Experimental results

Fe2O3 (R-3c, powder): Change of the hexagonal lattice constant c of hematite per mol% of Fe replaced by Al (Al/(Al+Fe), 0 to 18 mol%), with the effect of structural OH separated out by multiple regression; negative means contraction by measurement -> value -0.00512 Å per mol% Al